As measured, ZnFe2O4 (Fd-3m) is found to have an elastic constant C12 of 148 GPa. As measured, NaNO3 (R-3c) is found to have an elastic constant C12 of 21 GPa. SrCO3 (Pnma) was studied experimentally, and its elastic constant C12 equals 38 GPa. Cs2AgBiCl6 (Fm-3m, 293 K) was studied experimentally, and its elastic constant C12 equals 21 GPa.